Forbidden gap
- Ca2FeClO3: 2.19 eV
- FeTe2: 0.92 eV